Table 3. Band gap of some solids
Material	Eg (eV)
europium	0
europium(II) hydride	1.85